| Material | E_g (eV) |
|---|---|
| Tm(IO3)3 | 4.1 |
| Cs2TiI6 | 1.02 |
| HgI | 2.37 |
| Mo6Te6I2 | 0 |
| InI3 (P21/c) | 2.71 |
| Rb2Au2I6 | 1.11 |